TaSSe is a metal, with no bandgap. CuTa2O6 has a 2.4 eV bandgap. LiNb0.55Ta0.45O3 is a wide-gap material with a bandgap of about 3.97 eV. For Sr5Ta4O15, the bandgap is 4.75 eV. Going from Ba3Ta2Se9 to Y2Ta2O5N2, the bandgap rises from 1.6 eV to 2.2 eV.